| Material | $E_g$ (eV) |
|---|---|
| Ba2NiWO6 | 3.2 |
| Tm(IO3)3 | 4.1 |
| ReO3 | 0 |
| YbMnO3 | 1.35 |
| KV3O8 | 1.91 |
| Zn2TiO4 | 3.44 |